LaNiPO is a metallic conductor, and has no bandgap.

Nickel gallium sulfide is a semiconductor. Its bandgap is about 1.5 eV.

The bandgap of Ni4Mo is 0 eV, as it is metallic.

Ytterbium nickel borocarbide has no bandgap: it is a metal.